NdSF possesses a band gap of 2.6 eV.

The valence and conduction bands of Rb2Hg3Sn2S8 are separated by 2.4 eV.

Another example is CsAgTeS3, with a band gap of 2.4 eV.

Ag3AsS3 is known to have a band gap of about 2.0 eV.

The conduction band of CuY3GeS7 lies about 2.12 eV above its valence band.

The accepted value for the band gap of TlSbS2 is around 1.56 eV.

The band gap in GeS amounts to 1.65 eV.

Pb7Sb8S19 is a semiconductor with a band gap of 1.4 eV.

BaGa2GeS6 has a wider band gap (3.26 eV) than NiS (0.15 eV).